Bi2InTaO7 is known to have a band gap of around 2.81 eV.

Bi2TeO5 is a wide-gap material. Its band gap is approximately 3.21 eV.